| Material | Forbidden gap (eV) |
|---|---|
| manganese germanium nitride | 2.5 |
| LaPtBN | 0 |
| Zr2.86N3.52O0.48 | 1.75 |
| MnZn(GeN2)2 | 2.6 |
| Mn3As2H26S8N10 | 2.46 |
| lithium aluminum nitride | 4.4 |